H4Pb3C4Br4O4 is a wide-gap material with a band gap of about 3.71 eV. The conduction band of Bi2ClIO2 lies 1.86 eV above its valence band. With a band gap of around 3.8 eV, BaZn(SeO3)2 is a wide-gap material. $E_g$(Bi7O5F11) = 4.05 eV.